formula & method & unit cell \\
\hline
SiC4N8H14S2F6 (P-1, 100 K) & experiment & 9.9 Å³ per atom \\
BiFe0.90Ni0.10O3 (R3c) & experiment & a = 5.58 Å, c = 13.88 Å \\
Sr4As2O (I4/mmm) & experiment & a = 4.83 Å \\
NaBaSb (P-62m, 200 K) & experiment & a = 8.48 Å \\